Table 5. Energy gap of some solids
Material	E_g (eV)
cesium antimony bromide	2.36
Cs2NaY0.997Ce0.003Br6	6.16
Cs2Sn2IBr5	1.71
Cs2SnI5.28Br0.72	1.29